Cu0.55Ag0.4InTe2
Band gap: 0.89 eV

ZrTe3
Band gap: 0 eV

AgPbBiTe3
Band gap: 0.28 eV

ZrGeTe4
Band gap: 0.5 eV

Rh2Te
Band gap: 0 eV

Bi3Te
Band gap: 0 eV